The bandgap of RbCuTeS₃ is about 1.95 eV. It takes 2.6 eV to lift an electron across the bandgap of Rb₂AgPS₄.